LaBrC
Band gap: 0 eV

Cs2SnCl5.11Br0.89
Band gap: 4.42 eV

CsSn0.28Ge0.72Br3
Band gap: 2.3 eV

CsSn2Br5
Band gap: 3.3 eV

Cs2Au2Br6
Band gap: 1.6 eV

NbBr5
Band gap: 2.0 eV